With a band gap of approximately 3.3 eV, Bi0.5Na0.5TiO3 is a wide-gap material.

What is the band gap of Cs3Sb1.48Bi0.52Cl9? It is around 2.83 eV.